For Cu3V2O8, the band gap is approximately 2.0 eV. The conduction band of CuTe2Br lies 1.2 eV above its valence band. How wide is the band gap in NaCu2O2? It's 2.25 eV. Cu0.55Ag0.4InTe2 is characterized by a band gap of 0.89 eV. ScCuS2 is characterized by a band gap of 2.05 eV. LaCuSb2 is a metallic conductor, and has no band gap. For CuAlBrCl3, the band gap is approximately 4.39 eV. CeMg2Cu9 has a band gap of 0 eV. It is a metal. KZrCuSe3 is a semiconductor with a band gap of approximately 0.9 eV. LaCuOTe possesses a band gap of around 2.31 eV.